C₂₂H₁₈NPCuI and Cu₂PHO₅ have bandgaps of 2.3 and 3.2 eV, respectively.